compound & method & ordered moment [μB] \\
\hline
Ba2Mn3Sb2O2 (I4/mmm, tetragonal layered 2322-type, for Mn, 6 K) & experiment & 3.617 \\
Cu2Si2Tb (I4/mmm, give or take 0.15, at 4.2 K, by neutron diffraction, on a powder, for Tb) & experiment & 8.5 \\
Nd0.97MnAsO0.95F0.05 (P4/nmm, doped, ZrCuSiAs type tetragonal, for Nd, 4 K) & experiment & 2.09 \\
NdFe2Al10 (Cmcm, powder, orthorhombic YbFe2Al10 type, for Nd, 1.7 K) & experiment & 1.82 \\
HoMn2 (P63/mmc, by neutron diffraction, on a powder, for Ho) & experiment & 9.4 \\
CrReO4 (C2/m, powder, for Re, 2 K) & experiment & 0.3 \\
Mn(GaSe2)2 (I-4, powder, for Mn) & experiment & 4.8 \\
ZrFe2 (Fd-3m, for Fe, 4.2 K) & experiment & 2.11 \\
NaFe0.56Cu0.44As (P4/nmm, for Fe, 4 K) & experiment & 1.12 \\
Pr2CuO4 (I4/mmm, an induced moment, at a low temperature, by neutron diffraction, on a single crystal, for Pr) & experiment & 0.08 \\
Gd3Sc2Ga3O12 (Ia-3d, powder, for Gd, 2 K) & experiment & 6.92 \\
BaCu2Si2O7 (Pnma, for Cu) & experiment & 0.16 \\